Some typical values of the forbidden gap are 3.0 eV for Mg(ScS2)2, 7.2 eV for ScPO4, 3.27 eV for Ba3Sc2Cu2S2O5 and 0 eV for PtSc.